Values from experiment

formula & method & resistivity [μΩ cm] \\
\hline
BaNiS2 (P4/nmm, tetragonal layered, edge-sharing NiS5 pyramids, in the basal plane, 300 K) & experiment & 200 \\
LaCrGe3 (P63/mmc, hexagonal, along c, 295 K) & experiment & 141 \\